Measured properties

NdTe2Se (Cmcm) by measurement -> unit cell a = 4.256 Å, b = 24.993 Å, c = 4.258 Å, 28.31 Å³ per atom